Ti₂S is a metal (E_g = 0 eV). BiS₂ is known to have an energy gap of 1.1 eV. Ti₅S has no energy gap: it is a metal. The valence and conduction bands of AgLaSiS₄ (P21/c) are separated by 3.33 eV.